Nb₃P is a metal (Eg = 0 eV).

Niobium(IV) telluride (NbTe₂) has no band gap: it is a metal.

For CoNb₃S₆, the band gap is zero.

Na₂Nb₄O₁₁ is a wide-gap material with a band gap of approximately 3.6 eV.

The band gap of tetrapotassium hexaniobate is around 3.3 eV.

What is the band gap of Zr0.25Nb0.75? It has none, as it is a metal.